For CsCl, Eg = 8.3 eV. Cs2BiAgBr6 has a 2.19 eV band gap. For Cs2SnCl2.35Br3.65, Eg = 3.4 eV. CsMoO3(IO3) is a wide-gap material whose band gap is approximately 3.1 eV. CsEuBr3's band gap is 2.9 eV. Cs2NaY0.997Ce0.003Br6 exhibits a band gap of 6.16 eV. CsPbBr2.1Cl0.9 is known to have a band gap of 2.47 eV. Cs2Ga2S5 is characterized by a band gap of 2.91 eV. For CsTe2O6, Eg = 1.36 eV. For Cs4PbCl6, the band gap is 4.37 eV.